Reported measurements

Q: What unit cell has been measured for C13H11Br2N2Sb (Cm, 120 K)?
A: 12.23 Å³ per atom.

Q: What unit cell has been measured for Ti3AlCN (P63/mmc)?
A: a = 3.044 Å, c = 18.389 Å.

Task: give the experimental result for Pb(SeCN)2 (Pnma, 100 K).
Answer: unit cell a = 12.479 Å, b = 4.228 Å, c = 10.652 Å

Task: give the experimental result for CoO2 (P-3m1, powder).
Answer: unit cell a = 2.822 Å, c = 4.29 Å

Q: What unit cell has been measured for P (Cmce)?
A: a = 3.31 Å, b = 10.5 Å, c = 4.38 Å, 19.03 Å³ per atom.

Q: What unit cell has been measured for FeB (Pnma, polycrystal)?
A: a = 5.493 Å.

Q: What unit cell has been measured for C6H7O2N3 (P21/c, 298 K)?
A: 9.18 Å³ per atom.

Task: give the experimental result for LiPdGaF6 (P-31c).
Answer: unit cell a = 5.057 Å, c = 9.237 Å

Task: give the experimental result for TaNiGa (P63/mmc).
Answer: unit cell a = 4.937 Å

Q: What unit cell has been measured for KUSi2O7 (P4/mbm, 293 K)?
A: a = 9.143 Å, c = 8.259 Å, 15.69 Å³ per atom.

Q: What unit cell has been measured for RbBa4Sb3O (I4/mcm)?
A: a = 8.937 Å.

Task: give the experimental result for Ag3P11 (Cm).
Answer: unit cell 20.31 Å³ per atom

Task: give the experimental result for Li2CrO4 (R-3).
Answer: unit cell a = 14.005 Å, c = 9.405 Å, 12.68 Å³ per atom

Task: give the experimental result for NiS (R3m).
Answer: unit cell a = 9.598 Å, c = 3.148 Å, 13.95 Å³ per atom

Q: What unit cell has been measured for Li4CuTeO6 (C2/m, 295 K)?
A: a = 5.269 Å, b = 8.789 Å, c = 5.23 Å.

Task: give the experimental result for Fe2O3 (C2/c, 293 K).
Answer: unit cell 10.07 Å³ per atom